Band gap
- FeSn: 0 eV
- AlFe: 0 eV
- Fe3Se4: 0 eV
- Fe2SiSe4: 0.66 eV